Laboratory data

According to lab measurements, BaLi2Si (Pmmn) has a unit cell of a = 4.74 Å, b = 6.75 Å, c = 6.25 Å, 25.00 Å³ per atom.
In the laboratory, Rb4B9Se9 (P-1) shows a unit cell of 24.84 Å³ per atom.